[lab-measured] FePd (P4/mmm, roughly, by neutron diffraction, on a single crystal): order-disorder temperature = 950 K